The forbidden gap of Cu2CdGeS3.2Se0.8 is 1.88 eV.

For BaSnS2, the forbidden gap is around 2.4 eV.

CuLa3GeS7 has a 2.57 eV forbidden gap.

The valence and conduction bands of BaGa2GeS6 are separated by approximately 3.26 eV.

For CdTm2S4, Eg = 2.4 eV.

The conduction band of BaHf0.54Zr0.46S3 lies approximately 1.94 eV above its valence band.

Ag2S (monoclinic) possesses a forbidden gap of approximately 1.0 eV.

Another example is Ag2HgSnS4, with a forbidden gap of 1.38 eV.

K2ZnS2 exhibits a forbidden gap of 3.9 eV.

Pb5S2I6 has a 1.8 eV forbidden gap.